Measured properties

compound	value (lab-measured) [layers]
InSe (P63/mmc, nanostructure, 16 layers, 4 K): Greatest thickness at which exfoliated beta-InSe was found to have an indirect band gap: 16 layers. The gap turns from indirect to direct as thickness rises from 16 to 20 layers, as inferred from a more than tenfold rise in photoluminescence intensity and from its decay times	16